| Material | E_g (eV) |
|---|---|
| Cd0.9Zn0.1Te | 1.57 |
| Be0.6Zn0.4O | 5.01 |
| ZnSnP₁₄ | 1.6 |
| Zn₃Pb₃TeP₂O₁₄ | 4.9 |
| zinc monoarsenide (ZnAs) | 0.9 |
| BiZn₂VO₆ | 2.4 |